neodymium orthoferrite
Band-gap energy: 2.06 eV

CeFe₄P₁₂
Band-gap energy: 0.13 eV

KBiFe₂O₅
Band-gap energy: 1.6 eV

FeNb₄Se₈
Band-gap energy: 0 eV